V2AsC
Bandgap: 0 eV

InAs0.81P0.19
Bandgap: 0.56 eV

arsenic monosulfide
Bandgap: 2.5 eV

cadmium silicon arsenide
Bandgap: 1.55 eV